What is the band gap of copper ditelluride? It has none, as it is a metal. CuTaO3 has a band gap of 2.23 eV. CuBS2 has a wider band gap (3.61 eV) than cuprous oxide (Cu2O) (2.1 eV). What is the band gap of CuBi2O4? It is around 1.75 eV. Cu2HgSnSe4 is a narrow-gap material whose band gap is 0.17 eV. With a band gap of 1.43 eV, Cu2GeS1.8Se1.2 is a semiconductor. BiCuSO's band gap is around 1.07 eV. How wide is the band gap in CsCu2Br3? It's 3.89 eV. Cu2GeS0.6Se2.4 has a 1.07 eV band gap.